compound, source, value [1]
"BN (P-6m2, nanostructure, 60 layers): Grüneisen parameter of the in-plane E2g Raman mode of a roughly 20 nm h-BN sheet (about 60 layers) under in-plane uniaxial tensile stress, defined as minus the fractional frequency change per unit summed in-plane strain exx + eyy; positive means softening under tension. Stress axis not indexed to the lattice", lab-measured, 1.82
"SiO2 (P43212): Pressure derivative dK/dP of the bulk modulus of alpha-cristobalite at zero pressure, from cell volumes under hydrostatic pressure up to 1.6 GPa (positive: stiffens on compression; K0 = 11.5 GPa)", lab-measured, 9
LiNbO3 (R3c): Mode Grüneisen parameter (-dln(frequency)/dln(volume)) of the E(TO1) Raman mode near 152 cm-1 under hydrostatic pressure; positive means the frequency rises on compression, lab-measured, 1.44
"FeGe (P213, powder, cubic B20, 82 K): B' from Murnaghan fit to V(p)", lab-measured, 4.4
"Sn (I41/amd, 295 K): Electrical resistance of white tin at room temperature under a nominal pressure of 50,000 kg/cm2 (4.9 GPa on Bridgman's 1952 scale, which overstates high pressures), divided by its resistance at 1 atm; below 1 means that pressure lowers it", lab-measured, 0.683
"PtAs2 (Pa-3, powder, cubic pyrite): B0' from third-order Birch-Murnaghan fit to measured volumes", lab-measured, 3.62
"MoTe2 (P63/mmc): Pressure derivative K0' of the bulk modulus of 2H-MoTe2, from a third-order Birch-Murnaghan fit of volume against pressure in the semiconducting range below about 10 GPa, with K0 = 39.41 GPa (positive: stiffens under compression)", lab-measured, 9.06
LiNbO3 (R3c): Mode Grüneisen parameter (-dln(frequency)/dln(volume)) of the E(TO) Raman mode near 236 cm-1 under hydrostatic pressure; positive means the frequency rises on compression, lab-measured, 0.24
"Eu2O3 (Ia-3, nanostructure, cubic C-type): B0', third-order Birch-Murnaghan", lab-measured, 5.3
SnO2 (P42/mnm): Mode Grüneisen parameter (B/ω)(dω/dP) of the soft B1g Raman mode near 119 cm-1 under hydrostatic pressure (negative: frequency falls under compression), lab-measured, -8.56
"MgO (Fm-3m): Photoelastic coefficient p12: change of the inverse optical (electronic) permittivity along a cube axis per unit normal strain along a perpendicular cube axis, other strains zero, tension positive. Negative means tension raises the permittivity across the strain", lab-measured, -0.011
"BaSO4 (Pnma, powder, barite-type orthorhombic): B0', earlier experiment in He medium", lab-measured, 4.9
"P (R-3m, 298 K): Internal coordinate u of the atom at (u,u,u) in A7 phosphorus under 9.72 GPa of hydrostatic pressure at 298 K (up from 0.2342 at 6.05 GPa, towards the simple-cubic 0.25)", lab-measured, 0.2351
"CsF (Fm-3m, powder): Pressure derivative K0' = dK/dP of the bulk modulus of the high-pressure CsCl-type (B2, Pm-3m) phase of CsF (positive: stiffens under compression), from a third-order Birch-Murnaghan fit to room-temperature volumes up to 120 GPa; uncertainty 0.13", lab-measured, 5.1796
"GaAs (F-43m, zinc blende, 4.2 K): ratio b/a of shear valence-band potential b to hydrostatic gap potential a (dimensionless; uses literature c11, c12)", lab-measured, 0.241